Task: give the experimental result for CaHg (Pm-3m, polycrystal).
Answer: melting point 1234 K

Q: What melting point has been measured for CuIn2Se3I (F-43m)?
A: 1213 K.

Task: give the experimental result for GaAs (F-43m).
Answer: melting point 1511 K

Task: give the experimental result for CsI (Pm-3m, powder).
Answer: melting point 904 K

Q: What melting point has been measured for C22H18N2O2S4 (P21/c)?
A: 511 K.

Q: What melting point has been measured for AgGaSe2 (I-42d, polycrystal)?
A: 1123 K.

Task: give the experimental result for BeO (P42/mnm).
Answer: melting point 2820 K

Task: give the experimental result for Nd2O3 (Im-3m).
Answer: melting point 2577 K

Q: What melting point has been measured for C19H40 (Fmmm)?
A: 305.1 K.

Task: give the experimental result for ReB2 (P63/mmc, roughly, by thermal analysis).
Answer: melting point 2670 K

Task: give the experimental result for LaCrO3 (Pm-3m).
Answer: melting point 2783 K

Q: What melting point has been measured for BaCl2 (Fm-3m)?
A: 1233 K.

Task: give the experimental result for LaPO4 (P21/c).
Answer: melting point 2345 K

Task: give the experimental result for LaC2 (Fm-3m).
Answer: melting point 2629 K

Task: give the experimental result for Rb3NdI6 (Fm-3m).
Answer: melting point 899 K

Task: give the experimental result for P4O6 (P21/m).
Answer: melting point 297 K